Values from experiment

Tl3AsSe3 (R3m, 295 K) | measured | thermal conductivity 0.35 W/(m K)